UNi₂Si₂
Band gap: 0 eV

Li0.062Ni0.938O
Band gap: 3.89 eV

Ni₂Si
Band gap: 0 eV

TiNi₂Al
Band gap: 0 eV